Experiment gives TaNO (I41/amd) an optical gap of 2.4 eV. Experiment gives SrAlSiH (P3m1, at an unstated temperature, by optical absorption) an optical gap of 0.6 eV.